| Material | E_g (eV) |
|---|---|
| Bi1.1Sb0.9Te2S | 0.36 |
| tantalum tetratelluride | 0 |
| GaSe0.32Te0.68 | 1.77 |
| Te2P2O9 | 4.3 |
| Nb3Te4 | 0 |
| tellurium(VI) oxide (TeO3) | 3.25 |